Measured properties

As measured, BaLiH3 (Pm-3m, powder) is found to have a unit cell of a = 4.02 Å.
Ca3GeCl2O4 (Pnma, 295 K) was studied experimentally, and its unit cell equals a = 11.7 Å, b = 10.34 Å, c = 5.71 Å, 17.3 Å³ per atom.
As measured, PdSeO3 (P21/m, 193 K) is found to have a unit cell of a = 3.89 Å, b = 6.42 Å, c = 6.11 Å.
Cs2SeO4 (Pnma) was studied experimentally, and its unit cell equals a = 8.38 Å, b = 6.43 Å, c = 11.28 Å, 21.7 Å³ per atom.
As measured, CCl3 (Pnma, 296 K) is found to have a unit cell of a = 11.55 Å, b = 10.18 Å, c = 6.4 Å, 23.5 Å³ per atom.
As measured, C12H5Cl (P-1, 200 K) is found to have a unit cell of 10.7 Å³ per atom.
As measured, CdHC2O3 (Pbca, 291 K) is found to have a unit cell of a = 5.81 Å, b = 15.83 Å, c = 6.9 Å, 11.3 Å³ per atom.
Ca2ZnN2 (I4/mmm, powder) was studied experimentally, and its unit cell equals a = 3.58 Å, c = 12.66 Å.